The band gap is 3.1 eV for SrCuSF and 3.9 eV for ScCuCa0.03O2.